The bandgap of ZnSe is 2.7 eV. Ca2ZnN2 exhibits a bandgap of around 1.6 eV. The bandgap of V2Zn3O8 (2.96 eV) is narrower than that of Zn3Ta2O8 (4.5 eV).